Table 5. Forbidden gap of some solids
Material	Eg (eV)
Al0.44In0.56P	2.33
CdAg2(PS3)2	2.49
SrSn(PO4)2	3.76
BaPS3	4.3
GaP0.5As0.5	2.03
FePS	0.25
V2PO5	0.48
KB3P2S10	3.49
BaFe2(PO4)2	1.5
trimolybdenum phosphide	0